Table 9. Energy gap of some solids
Material	$E_g$ (eV)
LaAg	0
LaGe2	0
LaSi5	0
LaZn	0
La	0
B2LaRh3	0